Forbidden gap
- CsCdTmTe3: 2.01 eV
- TmV2BiO8: 2.61 eV